Consider Pb₂P₂Se₆, which has a bandgap of 1.88 eV.

KSrPS₄ exhibits a bandgap of 3.92 eV.

SiP₂ has a 2.0 eV bandgap.

Yb₂Ni₁₂P₇ is metallic, so its bandgap is 0 eV.